| compound | unit cell, experimental |
|---|---|
| Fe4Nb2O9 (P-3c1, powder, trigonal, corundum-derived, 300 K) | a = 5.232 Å, c = 14.226 Å |